| Material | Band gap (eV) |
|---|---|
| Y2Rh3Sn5 | 0 |
| Y3Ni | 0 |
| Cu3YTe3 | 0.72 |
| Rh3Y7 | 0 |